Reported measurements

In the laboratory, Zn2Mo3O8 (P63mc, powder) shows a unit cell of c = 9.92 Å.
In the laboratory, SrCrF4 (I4/mcm) shows a unit cell of a = 5.67 Å, c = 10.92 Å, 14.6 Å³ per atom.